Reported measurements

compound, source, melting point [K]
LiI (Fm-3m), experimental, 742.1
CsOH (Fm-3m), experimental, 615.5
"LiCSeN (Pnma, powder)", experimental, 485
"C4BrClN2S2 (Pnma, 5-layer polytype)", experimental, 449